Y₃GaO₆ is known to have a band gap of approximately 5.49 eV.

The band gap of NdCoAsO is 0 eV, as it is metallic.

What is the band gap of La5Cu6.33O4S7? It is around 2.0 eV.

The valence and conduction bands of holmium sesquioxide are separated by approximately 5.3 eV.